LiBaF3
Band gap: 9.8 eV

BaPd(IO3)4
Band gap: 1.97 eV

BaPd2As2
Band gap: 0 eV

BaZrS3
Band gap: 1.81 eV

BaTiO3
Band gap: 3.22 eV

BaBiTe3
Band gap: 0.26 eV